Ca₂BN₂Cl exhibits an energy gap of around 3.99 eV. Consider KCaF₃, which has an energy gap of 10.86 eV. Take the energy gap of Ca₂Sn to be 0.9 eV. The energy gap of CaBi₂Nb₂O₉ (3.46 eV) is narrower than that of CaTe (4.1 eV). Ca₃Ir₄Sn₁₃ is a metal, with no energy gap.